The band gap of ScS is 0 eV, as it is metallic. With a band gap of 2.3 eV, Mg(ScSe₂)₂ is a semiconductor.